| Compound | $E_g$ (eV) |
|---|---|
| PuPt2 | 0 |
| platinum manganese | 0 |
| platinum diarsenide (PtAs2) | 0.5 |
| UPt3 | 0 |